Values from experiment

As measured, RbNiF3 (P63/mmc, from magnetic and optical data, on a single crystal) is found to have a Curie temperature of 139 K.

HgCr2Se4 (Fd-3m, by neutron depolarisation imaging, on a single crystal) was studied experimentally, and its Curie temperature equals 105 K.

LaCrSb3 (Pbcm, by neutron scattering) was studied experimentally, and its Curie temperature equals 126 K.

Ce3Te4 (I-43d, from the magnetisation on cooling, on a polycrystal) was studied experimentally, and its Curie temperature equals 3.7 K.